Table 6. Bandgap of some solids
Material	$E_g$ (eV)
lead hexaferrite (PbFe₁₂O₁₉)	2.3
La₃WO₆Cl₃	3.84